Experimental results

- SiNi (Pnma, powder): Equilibrium pressure at which MnP-type (Pnma) NiSi transforms on compression to the distorted CuTi-type (Pmmn) structure, extrapolated to 0 K from the phase boundary measured at high temperature with slope dP/dT = +3 MPa/K (uncertainty 1 GPa): value (lab-measured) 9.5 GPa
- Cd3As2 (I41/acd, tetragonal): onset of tetragonal I41/acd to monoclinic P21/c transition on compression: value (lab-measured) 2.57 GPa